Laboratory data

| compound | hardness [GPa], lab-measured |
|---|---|
| Zn(GaO2)2 (Fd-3m, a Vickers hardness, by indentation, on a dense ceramic) | 10.6 |
| CuAgS (Cmcm, a Vickers hardness under 0.98 N, ranging to 0.314 GPa, by indentation) | 0.294 |